Cobalt diselenide is a metal, with no band gap. CoNb4Si is a metallic conductor, and has no band gap. CeCoGe3 has a band gap of 0 eV. It is a metal. La2Co2Se2O3's band gap is about 1.4 eV. Cobalt(II) chromite is characterized by a band gap of 2.5 eV. Take the band gap of cobalt diphosphide (CoP2) to be 0.34 eV. The band gap of UCoGe is 0 eV, as it is metallic. The band gap of LuCo3B2 is 0 eV, as it is metallic. With a band gap of approximately 2.77 eV, Sr2CoGe2S6O is a semiconductor. Co3Si has no band gap: it is a metal.